Reported measurements

Cs2Te (Pnma, film): Photoemission threshold (band gap plus electron affinity, i.e. ionisation energy) of the thinnest of three Cs2Te films, grown from 5.1 nm of evaporated Te and 33.9 nm of Cs; the final film thickness and crystal face are not reported by measurement -> value 3.31 eV
Y3Al5O12 (Ia-3d): Activation energy of the n-type-like electrical conductivity near 1400 °C under reducing atmospheres in YAG with about 0.3% of Y replaced by Zr, averaged over oxygen pressures (undoped YAG's n-type value in the same work is 3.0 eV) by measurement -> value 4.1 eV